Ga2O3 (R-3c, 295 K): Near-surface electron density at room temperature in undoped, originally highly resistive alpha-Ga2O3 after hydrogen plasma treatment (330 degC, 30 min): hydrogen makes it strongly n-type. The H content and site were not measured; the authors favour donor complexes of H with Ga vacancies by measurement -> value 9 1e18 cm-3